The forbidden gap is 6.26 eV for RbZn2BO3Cl2, 1.35 eV for Cs2WO1.3Cl4.7, 3.9 eV for Sr2YNbO6, 3.68 eV for SmTaO4, 3.97 eV for LiNb0.55Ta0.45O3, 0.6 eV for CeSbSe2O, 0.65 eV for VO2, 2.75 eV for Bi2Sn2O7, 3.26 eV for Zn0.95Mg0.05O and 3.9 eV for Li2SrTa2O7.